Cs2Cd3Te4
Band gap: 2.45 eV

Cd5Te4Se
Band gap: 1.43 eV

CdLa2O2Se2
Band gap: 3.3 eV

Cd2NF
Band gap: 2.48 eV